Band-gap energy
- Nb4NiSi: 0 eV
- Sr2NiTeO6: 3.71 eV
- HoNiSb: 0.15 eV
- NiSi: 0 eV
- NiWO4: 2.97 eV
- DyNi2B2C: 0 eV